PdSn2 is a metal, with no energy gap.

Take the energy gap of Pb0.83Sn0.17Se to be 0.11 eV.

Zinc tin antimonide (E_g = 0.4 eV) is a narrow-gap material.

The conduction band of Cu2Tl2SnS4 lies approximately 1.4 eV above its valence band.

Li2SrSnS4 exhibits an energy gap of around 3.1 eV.

Samarium cuprate has a wider energy gap (1.2 eV) than Tl2Sn2S5 (1.17 eV).

KSmGeSe4 is characterized by an energy gap of 2.2 eV.

The energy gap of samarium monotelluride is around 0.63 eV.

Another example is K3Sm(AsS4)2, with an energy gap of about 2.2 eV.